Some typical values of the band gap are 2.0 eV for Pb₇S₂Br₁₀, 0.6 eV for AgBi₃S₅, 2.81 eV for Zn₃In₂S₆, 0 eV for CuV₂S₄, 1.0 eV for Ag₂S (monoclinic) and 1.6 eV for Pb₉As₄S₁₅.